Sn3PO4F3 has a 4.31 eV band gap. Lithium fluoride exhibits a band gap of 13.7 eV. The valence and conduction bands of yttrium lithium fluoride are separated by approximately 10.3 eV. Lead tetrafluorostannate has a 3.5 eV band gap. $E_g$(nickel fluoride (NiF2)) = 9.0 eV. SrFBiS2 has a band gap of 1.07 eV.